| Compound | Band gap (eV) |
|---|---|
| Li0.5Zn0.5Ge1.5Ga0.5N3 | 3.27 |
| uranium digermanide | 0 |